Reported measurements

Cs3Ba4C3O9F5 (P63mc, 293 K) was studied experimentally, and its unit cell equals a = 11.516 Å, c = 7.613 Å, 18.22 Å³ per atom.
Ti0.84Nb0.16O0.0018 (Cmcm) was studied experimentally, and its unit cell equals a = 3.103 Å, b = 4.935 Å, c = 4.663 Å.
As measured, UMnO4 (Imma) is found to have a unit cell of a = 6.647 Å, b = 6.984 Å, c = 6.75 Å, 13.06 Å³ per atom.
As measured, Na2C3O2 (C2/c, 293 K) is found to have a unit cell of 13.64 Å³ per atom.
As measured, C14H14Cl2HgN2O (P-1, 293 K) is found to have a unit cell of 11.55 Å³ per atom.
Cu3GeH6C2S4N (C2/c, 150 K) was studied experimentally, and its unit cell equals 13.10 Å³ per atom.
BaBiO3 (C2/m) was studied experimentally, and its unit cell equals 16.35 Å³ per atom.
Nb0.30Ti0.69Cr2.01 (Fd-3m) was studied experimentally, and its unit cell equals a = 6.946 Å.
NaReC10S2N2Cl4O5 (P21/c) was studied experimentally, and its unit cell equals 21.89 Å³ per atom.
ZnH6Se2O8 (P21/c) was studied experimentally, and its unit cell equals 10.73 Å³ per atom.
NaRu2O4 (P21/c, monoclinic dimerized low-temperature phase, P1121/a, 300 K) was studied experimentally, and its unit cell equals b = 5.634 Å, c = 11.154 Å.
FePH3C4O4 (Cc, 123 K) was studied experimentally, and its unit cell equals 14.06 Å³ per atom.